ZnSnP₁₄ is known to have a band gap of around 1.6 eV. Another example is GeP, with a band gap of 0.9 eV. Ag₃PS₄ is known to have a band gap of around 2.43 eV. Os is a metal ($E_g$ = 0 eV). B₂OsY is metallic, so its band gap is 0 eV. Sb₂Os is characterized by a band gap of approximately 0.2 eV.